Measured properties

composition	value (experimental) [Zn atoms per formula unit]
In2Ge2O7 (C2/m): Solid-solution limit of Zn in In2Ge2O7: the largest x in In2-xZnxGe2O7-0.5x, where Zn replaces In (not Ge) and oxygen vacancies compensate the charge	0.2